How wide is the energy gap in RuS1.90? It's 1.25 eV.

Consider palladium sulfide (PdS), which has an energy gap of approximately 1.6 eV.